{"formula": "AlBP2H5NO9 (P21/c, 295 K)", "source": "measured", "unit cell": "9.30 Å³ per atom"}
{"formula": "C14H16N2O8Zn (P-1, 223 K)", "source": "measured", "unit cell": "9.07 Å³ per atom"}
{"formula": "MnCO3 (R-3c, powder, rhodochrosite, hexagonal setting)", "source": "measured", "unit cell": "c = 15.68 Å"}
{"formula": "Co2MnSn (Fm-3m)", "source": "measured", "unit cell": "a = 5.984 Å"}
{"formula": "TmMn6Ge6 (P6/mmm)", "source": "measured", "unit cell": "a = 5.211 Å, c = 8.14 Å, 14.72 Å³ per atom"}
{"formula": "CsPbBr3 (Pnma, powder, orthorhombic perovskite, Pbnm setting, 300 K)", "source": "measured", "unit cell": "a = 8.206 Å, b = 8.258 Å, c = 11.757 Å"}
{"formula": "SrZn2Sb2 (P-3m1)", "source": "measured", "unit cell": "a = 4.5 Å, c = 7.716 Å, 27.06 Å³ per atom"}
{"formula": "SiO2 (P213)", "source": "measured", "unit cell": "a = 7.16 Å, 15.29 Å³ per atom"}
{"formula": "Cr2.4W0.6B4 (Immm)", "source": "measured", "unit cell": "b = 13.193 Å, c = 2.984 Å"}
{"formula": "LiYbS2 (R-3m)", "source": "measured", "unit cell": "a = 3.808 Å"}
{"formula": "C9H8Cl2NO (P-1, 273 K)", "source": "measured", "unit cell": "11.04 Å³ per atom"}
{"formula": "MgF2 (P42/mnm)", "source": "measured", "unit cell": "a = 4.625 Å, c = 3.052 Å, 10.88 Å³ per atom"}
{"formula": "WSe2 (P63/mmc, monolayer, 2H monolayer, 100 K)", "source": "measured", "unit cell": "a = 3.2 Å"}
{"formula": "RbCuC2 (P4/mmm, powder)", "source": "measured", "unit cell": "a = 4.465 Å"}
{"formula": "C2H3O2N5 (P21/c, 200 K)", "source": "measured", "unit cell": "10.71 Å³ per atom"}
{"formula": "C5H5Br2 (P21/c, 298 K)", "source": "measured", "unit cell": "12.87 Å³ per atom"}